By experiment, one obtains for CdO (Fm-3m, film, room-temperature transmission) a smallest direct gap of 2.4 eV.